Ge8Sb2Te11 has a forbidden gap of approximately 0.58 eV.

The forbidden gap of CeRhGe3 is 0 eV, as it is metallic.

The forbidden gap of EuCdGeS4 (2.5 eV) is narrower than that of SrGeOSe2 (3.16 eV).

Cu2GeSe3's forbidden gap is around 0.78 eV.

Si0.068Ge0.916Sn0.016 exhibits a forbidden gap of 0.71 eV.